LaOs4Sb12 has a forbidden gap of 0 eV. It is a metal. The forbidden gap of La3Pd4Si4 is 0 eV, as it is metallic. La2Sb has a forbidden gap of 0 eV. It is a metal. With a forbidden gap of 1.0 eV, LaSbSe2O is a semiconductor. LaS0.254Se0.746F is a semiconductor whose forbidden gap is 2.28 eV. It takes approximately 3.5 eV to lift an electron across the forbidden gap of lanthanum orthovanadate (LaVO4).